| Compound | Band gap (eV) |
|---|---|
| NH₄Be₂BO₃F₂ | 8.12 |
| Be₂SiO₄ | 8.5 |
| Bi₃Sr | 0 |
| Sr₃BiN | 0.89 |